Pt3In2 is a metal, with no band gap. The band gap in In0.8Ga1.2HgSe4 amounts to approximately 1.89 eV. LaIn4Au2 is a metallic conductor, and has no band gap. Take the band gap of In0.14Ga0.86Sb to be 0.55 eV.